Laboratory data

Task: give the experimental result for Li2Si2O5 (Ccc2, polycrystal).
Answer: Poisson's ratio 0.19

Q: What Poisson's ratio has been measured for La2AlNi9 (P6/mmm, 295 K)?
A: 0.31.

Q: What Poisson's ratio has been measured for MgAl2O4 (Fd-3m, 294 K)?
A: 0.27.

Q: What Poisson's ratio has been measured for Cu2Ga0.1Ge0.9Se3 (Imm2, 295 K)?
A: 0.27.

Task: give the experimental result for W (Im-3m, polycrystal, 295 K).
Answer: Poisson's ratio 0.28

Q: What Poisson's ratio has been measured for YCu (Pm-3m)?
A: 0.3.

Q: What Poisson's ratio has been measured for Be (P63/mmc, polycrystal, 295 K)?
A: 0.032.

Q: What Poisson's ratio has been measured for NaF (Fm-3m, 298.15 K)?
A: 0.23.

Q: What Poisson's ratio has been measured for Zr (P63/mmc, 298 K)?
A: 0.32.

Q: What Poisson's ratio has been measured for Mg2.99Y0.01Sb1.5Bi0.5 (P-3m1)?
A: 0.34.

Q: What Poisson's ratio has been measured for LiBr (Fm-3m, 298 K)?
A: 0.26.

Q: What Poisson's ratio has been measured for InAs (F-43m)?
A: 0.28.

Task: give the experimental result for Mg3Al2Si3O12 (Ia-3d, 295 K).
Answer: Poisson's ratio 0.27

Q: What Poisson's ratio has been measured for Pu (P21/m, polycrystal, 297.9 K)?
A: 0.18.

Task: give the experimental result for Ti0.94Ga0.06 (P63/mmc, hcp alpha Ti solid solution).
Answer: Poisson's ratio 0.32

Q: What Poisson's ratio has been measured for ZrN0.935 (Fm-3m, 93.5% dense)?
A: 0.25.

Q: What Poisson's ratio has been measured for NbN (Fm-3m)?
A: 0.26.

Task: give the experimental result for PbGa6Te10 (P3121, polycrystal).
Answer: Poisson's ratio 0.21

Task: give the experimental result for Y2SiO5 (C2/c, polycrystal).
Answer: Poisson's ratio 0.31

Task: give the experimental result for FeCoNi (Fm-3m).
Answer: Poisson's ratio 0.34

Q: What Poisson's ratio has been measured for RbBr (Fm-3m)?
A: 0.3.

Q: What Poisson's ratio has been measured for Pu0.9764Ga0.0236 (Fm-3m, 299.9 K)?
A: 0.27.

Q: What Poisson's ratio has been measured for TiB2 (P6/mmm)?
A: 0.11.

Task: give the experimental result for GeTe (R3m).
Answer: Poisson's ratio 0.27

Task: give the experimental result for YS (Fm-3m).
Answer: Poisson's ratio 0.28